The valence and conduction bands of mercury indium sulfide (HgIn₂S₄) are separated by 2.0 eV. NaAsS₂ is a semiconductor with a band gap of approximately 2.23 eV. It takes approximately 1.41 eV to lift an electron across the band gap of SnS0.4Se1.6. $E_g$(zirconium disulfide (ZrS₂)) = 1.68 eV. It takes 2.34 eV to lift an electron across the band gap of TlSbP₂S₆. What is the band gap of CdSnSBr₂? It is 2.72 eV.